Values from experiment

| compound | value [K], lab-measured |
|---|---|
| V3Si (Pm-3n): Superconducting transition temperature of A15 V3Si(1-x)Ga(x) with half of the Si replaced by Ga (x = 0.5): lower end of the reported range of 8.6 to 11.9 K | 8.6 |
| CaSi2 (R-3m): Superconducting transition temperature at 1 atm of CaSi2 quenched in the tetragonal alpha-ThSi2-type (I41/amd) structure; the ordinary R-3m form does not superconduct down to 30 mK | 1.58 |
| Mn3Ga (P63/mmc, polycrystal): Approximate temperature at which tetragonal D022 (I4/mmm) Mn3Ga transforms on heating to hexagonal D019 (P63/mmc); the tetragonal phase is the one stable below it | 780 |
| Fe5Si3 (P63/mcm, polycrystal): Ferromagnetic Curie temperature of Fe5Si3 with 40% of its Fe replaced by Mn (367 K without Mn) | 198.5 |
| MnPt3 (Pm-3m, film, 21 nm, (001) face): Ferromagnetic Curie temperature of a 21 nm (nominally 20 nm) epitaxial (001) MnPt3 film on MgO with a Pt cap. It is the thinnest of a series in which the Curie temperature falls as the film thins, from 344 K at nominally 70 nm to 309 K here; strain and chemical order also vary with thickness | 309 |
| Cu3P (P63cm): Second copper-vacancy ordering temperature in Cu2.79P: on cooling below it, the vacancy occupation of the 2x2 superstructure becomes modulated along c with wave vector (0, 0, 0.31), roughly tripling the c axis | 190 |
| CrBr3 (R-3, film, 2 layers): Ferromagnetic ordering (Curie) temperature of a CrBr3 bilayer, taken where the hysteresis disappears (bulk quoted as 37 K) | 35 |
| FeBr2 (P-3m1): Néel temperature in zero field, below which the Fe spins are parallel within each triangular (0001) layer and antiparallel between adjacent layers (A-type antiferromagnet, easy axis c) | 14.2 |
| CrGaCo2 (Fm-3m, polycrystal): Ferromagnetic Curie temperature of L21 Co2CrGa with 25% of the Cr replaced by Fe (up from 495 K without Fe) | 692 |
| RuO2 (P42/mnm, film, 20 nm): Superconducting transition temperature (resistivity falls to half) of a 20 nm RuO2(110) film epitaxially compressed by a measured -3.1% along [001] and stretched by about +2.2% along [1-10] (positive is tensile; substrate clamping, not a pure uniaxial stress). Unstrained RuO2 does not superconduct down to 0.3 K | 1.97 |
| CaCl2 (Pnnm): Approximate temperature of the second-order ferroelastic transition between orthorhombic Pnnm (stable below) and tetragonal rutile-type P42/mnm (stable above), at ambient pressure | 490 |
| LiFeAs (P4/nmm, powder): Temperature down to which stoichiometric LiFeAs shows no magnetic order of any kind: zero-field muon spectra are unchanged from 80 K and show only nuclear dipole fields, so no ordered Fe moment is detected (an upper limit, not an ordering temperature) | 1.5 |
| FePt (P4/mmm, nanostructure): Curie temperature (ferromagnetic to paramagnetic) of chemically ordered L1_0 FePt nanoparticles | 740 |